Reported measurements

MnTe (F-43m) was studied experimentally, and its elastic constant C11 equals 50 GPa.